Table 2. Band gap of some solids
Material	Eg (eV)
UIrGe	0
Mo5Ge3	0
Cu2CdGeS4	2.05
GeS0.15Se0.85	1.21